| Crystal | Forbidden gap (eV) |
|---|---|
| Dy | 0 |
| Dy₂O₃ | 5.0 |
| Lu0.5Dy0.5VO4 | 3.64 |
| Dy₂O₂Bi | 0 |